CuCrO2
Band gap: 3.2 eV

RbSc(SeO3)2
Band gap: 4.9 eV

TbMn2O5
Band gap: 1.4 eV

Ba2ZnCu2(SeO)2
Band gap: 2.22 eV

Ba3Zn6(TeO6)(Si2O7)2
Band gap: 4.4 eV

CsAl0.33W1.67O6
Band gap: 3.5 eV

Pr2Ru2O7
Band gap: 0.25 eV

Ca0.95Mn0.05MoO4
Band gap: 3.76 eV

BiCuTeO
Band gap: 0.4 eV

NiNb2O6
Band gap: 2.2 eV